| Material | Eg (eV) |
|---|---|
| Ba3SiSe5 | 2.58 |
| GdRh2Si2 | 0 |